Take the band gap of InCuSeS to be 1.2 eV.

It takes approximately 0.58 eV to lift an electron across the band gap of Ga0.877In0.123As0.112Sb0.888.

How wide is the band gap in indium sulphide (In2S3)? It's 2.0 eV.

Yttrium indium oxide is a wide-gap material whose band gap is approximately 3.8 eV.

CsInTe2's band gap is approximately 2.16 eV.

La2Ni2In is a metallic conductor, and has no band gap.

Ce2PdIn8 is a metallic conductor, and has no band gap.

The band gap of In2FeS4 is around 1.38 eV.

Zinc indium telluride has a band gap of about 1.4 eV.

Take the band gap of CuInGeSe4 to be about 1.26 eV.